Experiment gives GdTiFe11 (I4/mmm) a unit cell of c = 4.789 Å.

Experiment gives Ho2O3 (I213) a unit cell of a = 10.58 Å, 14.80 Å³ per atom.